It takes approximately 6.39 eV to lift an electron across the bandgap of KZn2BO3Cl2. For ZnLa2Se4, the bandgap is 1.86 eV.